The accepted value for the bandgap of BaS is 3.8 eV.

Li2BaSiSe4 has a bandgap of 2.47 eV.

Ba4Hf1.056Zr2.944S12 (E_g = 1.88 eV) is a semiconductor.

Ba5In4Bi5 has a bandgap of 0 eV. It is a metal.